What is the band gap of HoNi₂B₂C? It has none, as it is a metal. How wide is the band gap in U₃Bi₄Ni₃? It's 0.1 eV. UAl₃Ni₂ has no band gap: it is a metal. NiSi is a metal, with no band gap.